compound & method & value [A/GPa] \\
\hline
ZrH2 (I4/mmm, powder): Decrease of lattice constant c per GPa of hydrostatic pressure (-dc/dP, positive means c shrinks), from a linear fit over about 1 to 34.9 GPa; c = 4.4492 A at ambient pressure. The source heads it 'linear compressibility' in 1/GPa, but it agrees with the source's own equation of state only as a slope in A/GPa & experiment & 0.0126 \\